Gap
- Ca2SnS4: 2.32 eV
- Ca2CdP2: 1.98 eV
- Ca0.98Mg0.02TiO3: 3.44 eV
- calcium fluoride (CaF2): 12.0 eV
- calcium chloride: 10.5 eV
- Pb3Ca: 0 eV